It takes 2.82 eV to lift an electron across the band gap of Zn0.9Ga0.1N0.1O0.9.

Take the band gap of Zn2In2O5 to be 2.9 eV.

BiOF has a wider band gap (3.6 eV) than Y2Mo4O15 (3.5 eV).

Gd3Al5O12 has a band gap of around 5.87 eV.

The valence and conduction bands of Bi4Cl3IO4 are separated by 2.24 eV.